Table 7. Band gap of some solids
Material	Eg (eV)
PbVO2(SeO3)F	2.69
CsNdTa2O7	4.4
CsOs2O6	0
tricalcium divanadate	3.55
lanthanum hafnium oxynitride	3.35
Zn3Ta2O8	4.5